It takes 1.9 eV to lift an electron across the band gap of SrCdGeSe4.

Ba(CuSe)2 is characterized by a band gap of around 1.63 eV.